The band-gap energy is 4.37 eV for Cs4PbCl6 and 2.47 eV for PbBiO2Br.